Another example is BaS, with a bandgap of approximately 3.8 eV. For BaZnSnS4, the bandgap is 3.25 eV. Consider Ba2YGaTe5, which has a bandgap of 1.08 eV. With a bandgap of 3.97 eV, Sr0.98Ba0.02SnO3 is a wide-gap material. Consider Ag2BaSnSe4, which has a bandgap of 1.42 eV. Ba5Nb4O15 is a wide-gap material. Its bandgap is approximately 3.8 eV.